Ca2.5Sr0.5Ti2O7 possesses a band gap of 3.9 eV. SrC₆ is metallic, so its band gap is 0 eV. Eg(Ba1.25Sr0.75ZnWO6) = 3.34 eV. The band gap of Rh₄Sn₁₃Sr₃ is 0 eV, as it is metallic. Strontium hexaboride is known to have a band gap of 1.0 eV. The valence and conduction bands of strontium aluminate are separated by 6.5 eV. For Sr₃GeOSe₄, Eg = 3.52 eV. For SrCdSnS₄, the band gap is 2.05 eV. How wide is the band gap in Sr0.95Ti0.995Cu0.005O3? It's 3.3 eV. Strontium orthoplumbate is known to have a band gap of 1.75 eV.